Reported measurements

## HoTiGe (P4/nmm)
Experimental results
unit cell: a = 4.015 Å, c = 7.568 Å, 20.34 Å³ per atom

## Nd3MnBi5 (P63/mcm, 193 K)
Experimental results
unit cell: a = 9.544 Å, c = 6.409 Å, 28.09 Å³ per atom